Laboratory data

According to lab measurements, Cs2TeMo3O12 (P63, for light of 546.1 nm) has a birefringence of 0.18.